Table 3. Bandgap of some solids
Material	E_g (eV)
Li₅GaSe₄	3.2
AgFeSe₂	0.23
YVSe₂O₈	2.7
Tl₂Ge₂Se₅	2.0